Table 6. Band gap of some solids
Material	$E_g$ (eV)
barium zirconium sulfide (BaZrS3)	1.81
zirconium trisulphide (ZrS3)	2.1
ZrZn2	0
zirconium tritelluride (ZrTe3)	0